ScAlAu₂ is a metal, with no band gap. ScNiSb possesses a band gap of 0.38 eV.